Experiment gives Li2AgSn (F-43m) a unit cell of a = 6.55 Å, 17.6 Å³ per atom.

Experiments find that SmTiGe (I4/mmm) has a unit cell of a = 4.08 Å, c = 15.5 Å, 21.5 Å³ per atom.

Experiment gives Ba3LaRu2O9 (P63/mmc, 6-layer polytype, powder, 11 K) a unit cell of a = 5.95 Å, c = 15 Å.

Experiment gives NbV (Im-3m) a unit cell of a = 3.18 Å.

Experiments find that Cs3Zr2P5S18 (Cc) has a unit cell of 28.0 Å³ per atom.

Experiment gives Si0.448Ti0.436Ni3.12 (Pm-3m) a unit cell of a = 3.55 Å.

Experiment gives Nd5Fe2B6 (R-3m) a unit cell of a = 5.46 Å, c = 24.27 Å, 16.1 Å³ per atom.

Experiments find that C12H13N2O8V (P-1, 150 K) has a unit cell of a = 6.74 Å, b = 8.14 Å, c = 13.8 Å.

Experiments find that Ba2Cu(BO3)2 (Pnma) has a unit cell of a = 8.02 Å.

Experiments find that Ba3Zn5In2O11 (F-43m) has a unit cell of a = 13.36 Å, 14.2 Å³ per atom.

Experiments find that Li3InB2O6 (P21/c) has a unit cell of 9.7 Å³ per atom.

Experiments find that LiMgAs (F-43m, powder, cubic MgAgAs type (C1b, half-Heusler), 300 K) has a unit cell of a = 6.18 Å.